The forbidden gap is 0.41 eV for In0.99Ga0.01As, 1.15 eV for RhAs2, 0.48 eV for In0.93Ga0.07As, 1.0 eV for Cu3AsS3, 0.43 eV for Th3As4 and 1.87 eV for NaAsSe2.